Laboratory data

| compound | value [1], experimental |
|---|---|
| Mn3Pt (Pm-3m): Axial ratio c/a of the chemical cell from the slight tetragonal distortion that sets in at the Néel temperature (475 K) with the collinear antiferromagnetic F order (doubled cell, one third of Mn not ordered); 1 is cubic | 0.9985 |
| Mn (I-43m, powder, alpha-Mn): B0' at zero pressure, Vinet fit, earlier experiment | 4.6 |
| SiC (F-43m, film, 295 K): transverse gauge factor along [100] (relative change of resistance per unit of in-plane tensile strain perpendicular to the current) of a p-type single-crystal 3C-SiC film on Si(100), at room temperature | -5.2 |
| SiO2 (P42/mnm, rutile-type (stishovite), 300 K): K'0 at zero pressure, third-order Birch-Murnaghan fit to single-crystal and powder data | 4.59 |
| SiC (F-43m, 3-layer polytype): Volume of zincblende 3C-SiC compressed to its rocksalt transition at 1.00 Mbar (100 GPa), as a fraction of its volume at ambient pressure, V/V0 | 0.757 |
| BaClF (P4/nmm, 298 K): Pressure derivative of the bulk modulus, dB/dP (positive: stiffens under compression), from single-crystal elastic constants measured under hydrostatic pressure up to 0.3 GPa at 298 K | 5.8 |
| NiO (Fm-3m, rhombohedrally distorted rock salt): K0', third-order Birch-Murnaghan fit up to 60 GPa | 4.35 |
| GaSb (F-43m, 298 K): Hydrostatic pressure derivative dc11/dP of the adiabatic elastic constant c11 of zinc-blende GaSb, to 2 kbar at 25 degC; positive means stiffening under compression | 4.96 |